Sr₂CdGe₂OS₆
Band-gap energy: 3.13 eV

indium germanate
Band-gap energy: 4.43 eV

Li₂HfTeO₆
Band-gap energy: 3.98 eV

Dy₄O₄Se₃
Band-gap energy: 1.32 eV